Al2Mg3 is a metallic conductor, and has no gap.

Consider MgGeO3, which has a gap of 5.68 eV.

How wide is the gap in Cs2MgGe3Se8? It's 2.04 eV.

What is the gap of CaMgSi? It is 0.26 eV.